Measured properties

compound, source, value [cm-1]
InP (F-43m): Internal d-d excitation energy of dilute Fe2+ on the In site in InP: zero-phonon absorption line from the lowest 5E level to the lowest 5T2 level at low temperature (positive = 5T2 above 5E), measured, 2843.9
"AlN (P63mc, film): Frequency of the GaN-like E2(high) Raman mode in wurtzite AlN with 25% of the Al replaced by Ga; it lies below the AlN-like E2(high) mode and falls as Ga increases", measured, 607
"ZrN (Fm-3m): Frequency of the optical band in the density-of-states-like Raman spectrum of ZrN compressed to 9.4 GPa, up from 506 cm-1 at 0.2 GPa (no pressure medium)", measured, 521
"CdGeAs2 (I-42d, polycrystal, 295 K): Raman frequency of the A1 mode with all Cd replaced by Zn (x = 1, ZnGeAs2), up from 191 cm-1 in CdGeAs2 (x = 0)", measured, 197